LaNiBN is a metal (Eg = 0 eV). Going from LaOMnAs to La5Cu6.33O4S7, the forbidden gap rises from 1.07 eV to 2.0 eV. LaRhIn5 is a metallic conductor, and has no forbidden gap. For LaCo2AsN, the forbidden gap is zero. LaNiPO is metallic, so its forbidden gap is 0 eV.